composition & method & band gap [eV] \\
\hline
Zn5CdSe6 (F-43m, free-exciton photoluminescence, 295 K) & experiment & 2.4 \\
Ca2FeClO3 (P4/nmm, ellipsometry) & experiment & 2.2 \\